Energy gap
- BaGeOS2: 4.43 eV
- LiNiPO4: 5.1 eV
- CdMoTeO6: 3.59 eV
- Gd3Al5O12: 5.87 eV
- ZrW2O8: 4.0 eV
- H2O: 7.4 eV